{"formula": "TiSi2 (Fddd, at room temperature, from the elastic constants, on a single crystal)", "source": "experimental", "longitudinal speed of sound [km/s]": 8.6}
{"formula": "Ru (P63/mmc)", "source": "experimental", "longitudinal speed of sound [km/s]": 6.8}